Sn3Se5S is a semiconductor with a band gap of 1.41 eV. The band gap of Ba2GdInSe5 is approximately 2.24 eV. PtBiSe is a metallic conductor, and has no band gap. CuLa3GeSe7 has a band gap of 2.0 eV. What is the band gap of BaZnSnSe4? It is 1.88 eV. The valence and conduction bands of NaH3(SeO3)2 are separated by 4.95 eV. CsCu5Se3 is a semiconductor whose band gap is 1.4 eV. Li2In2GeSe6 exhibits a band gap of about 2.3 eV. For Cu3YSe3, $E_g$ = 0.88 eV. KGaGeSe4 ($E_g$ = 2.32 eV) is a semiconductor.